Experimental results

Q: What unit cell has been measured for Pu2Ni17 (P63/mmc)?
A: a = 8.3 Å, c = 8 Å, 12.6 Å³ per atom.

Q: What unit cell has been measured for KCr(SO4)2 (P-3, powder, 1.4 K)?
A: a = 4.75 Å, c = 7.97 Å.

Q: What unit cell has been measured for BaMoO3 (Pm-3m, powder, cubic perovskite, 300 K)?
A: a = 4.04 Å.

Task: give the experimental result for Mg0.62Ni1.38SiO4 (Pnma, 295 K).
Answer: unit cell c = 4.74 Å

Task: give the experimental result for P2Pb3O8 (C2/c).
Answer: unit cell 13.7 Å³ per atom

Task: give the experimental result for Fe2P (P-62m, 295 K).
Answer: unit cell a = 5.87 Å, c = 3.46 Å, 11.5 Å³ per atom

Q: What unit cell has been measured for Ni2P (P-62m)?
A: a = 5.86 Å, c = 3.37 Å, 11.1 Å³ per atom.

Task: give the experimental result for HoTl (Pm-3m).
Answer: unit cell a = 3.72 Å, 25.7 Å³ per atom

Task: give the experimental result for PbMg0.333Nb0.667O3 (Pm-3m, cubic perovskite (average structure), 300 K).
Answer: unit cell a = 4.04 Å

Task: give the experimental result for GdI3O9 (P21/c).
Answer: unit cell 15.5 Å³ per atom

Q: What unit cell has been measured for ZrPd2Sn (I4/mmm, polycrystal)?
A: a = 4.66 Å, c = 6.4 Å.

Task: give the experimental result for Co0.95Sn0.05 (Fm-3m).
Answer: unit cell a = 3.58 Å

Q: What unit cell has been measured for C4H20Cl6Ir2O6 (P-1, 100 K)?
A: a = 7.14 Å, b = 7.49 Å, c = 8.64 Å.

Q: What unit cell has been measured for NdFe3(BO3)4 (R32, powder, huntite type, trigonal, hexagonal setting, 300 K)?
A: a = 9.59 Å, c = 7.61 Å.

Task: give the experimental result for C10H22N2CuO5 (P1, 150 K).
Answer: unit cell a = 7.36 Å, b = 9.64 Å, c = 11.38 Å

Task: give the experimental result for BaFe12O19 (P63/mmc, M-type hexaferrite (magnetoplumbite), 300 K).
Answer: unit cell c = 23.18 Å

Task: give the experimental result for Ag0.9Li0.1NbO3 (R3c, rhombohedral perovskite, hexagonal setting, 300 K).
Answer: unit cell a = 5.52 Å, c = 13.79 Å

Q: What unit cell has been measured for V5S8 (C2/m, powder)?
A: b = 6.65 Å.

Q: What unit cell has been measured for Fe3C (Pnma, 280 K)?
A: a = 5.08 Å, b = 6.75 Å, c = 4.52 Å, 9.7 Å³ per atom.

Task: give the experimental result for H8C6BrN (Pnma, 173 K).
Answer: unit cell a = 12.97 Å, b = 6.49 Å, c = 8.33 Å, 11.0 Å³ per atom

Task: give the experimental result for ZrC0.86O0.14 (Fm-3m).
Answer: unit cell a = 4.69 Å

Q: What unit cell has been measured for NaPrF4 (P-6)?
A: a = 6.13 Å, c = 3.75 Å.

Task: give the experimental result for AlFe2B2 (Cmmm, powder, orthorhombic AlFe2B2 type, 300 K).
Answer: unit cell a = 2.93 Å, b = 11.02 Å, c = 2.87 Å

Task: give the experimental result for SO3 (Pna21).
Answer: unit cell a = 10.82 Å, b = 12.4 Å, c = 5.13 Å, 14.3 Å³ per atom

Task: give the experimental result for CuCSN (P63mc).
Answer: unit cell a = 3.85 Å, c = 10.94 Å

Task: give the experimental result for S3N2O (Cc, 93 K).
Answer: unit cell a = 7.62 Å, b = 9.23 Å, c = 7.05 Å

Q: What unit cell has been measured for FeMoHSeO7 (C2/c, 293 K)?
A: 12.3 Å³ per atom.

Q: What unit cell has been measured for Mg2.97Mn0.03Sb0.49Bi1.5Te0.01 (P-3m1)?
A: a = 4.62 Å, c = 7.34 Å.

Task: give the experimental result for Cs7Ca4N45 (P-1).
Answer: unit cell 18.0 Å³ per atom

Q: What unit cell has been measured for CeAu4Cd2 (I4/mmm, powder)?
A: c = 5.52 Å.

Task: give the experimental result for Sm4I6O (P63mc, 293 K).
Answer: unit cell a = 10.44 Å

Q: What unit cell has been measured for CH2O3N4 (P-1, 100 K)?
A: 10.8 Å³ per atom.